Table 9. Band gap of some solids
Material	$E_g$ (eV)
Li2Cd3(SeO3)4	4.88
BaFe2Se3	0.25
NaH3(SeO3)2	4.95
In2Se3 (R3m)	1.35
Ga0.6In1.4Se3	2.09
CsPbPSe4	2.08